{"formula": "EuVO4 (I41/amd, the onset of a change to the scheelite structure, at room temperature, by synchrotron x-ray diffraction, on a powder)", "source": "measured", "transition pressure [GPa]": 6.8}
{"formula": "WTe2 (Pmn21, roughly, to monoclinic 1T′, at its first appearance, by x-ray diffraction, on a powder)", "source": "measured", "transition pressure [GPa]": 4}
{"formula": "ReO3 (Pm-3m, to a tetragonal P4/mbm structure, at room temperature, by x-ray and neutron diffraction)", "source": "measured", "transition pressure [GPa]": 0.52}
{"formula": "Ag3Te2Au (I4132, roughly, to an orthorhombic structure of Ag₂Te type, by x-ray diffraction, on a powder)", "source": "measured", "transition pressure [GPa]": 16}